YbPd2Sn is a metallic conductor, and has no gap. What is the gap of ytterbium dirhodium disilicide (YbRh2Si2)? It has none, as it is a metal. The gap of Yb3In3Ge2Au is 0 eV, as it is metallic. For ytterbium monosulfide, the gap is about 1.0 eV. Yttrium orthoniobate has a 4.4 eV gap. Rh5Y is metallic, so its gap is 0 eV. Y3Pt4Ge13 is a metal (Eg = 0 eV). YVO3 possesses a gap of 1.7 eV. IrSiY is a metal (Eg = 0 eV). Take the gap of yttrium oxysulphide (Y2O2S) to be around 4.7 eV.